Ti0.25Zr0.75 is a metal (E_g = 0 eV).

Zr2Ir is metallic, so its forbidden gap is 0 eV.

Pb3Zr5 is a metal (E_g = 0 eV).

Zr2.86N3.52O0.48's forbidden gap is about 1.75 eV.

Zr3Tl is a metal (E_g = 0 eV).

The forbidden gap of zirconium vanadate (ZrV2O7) is 2.05 eV.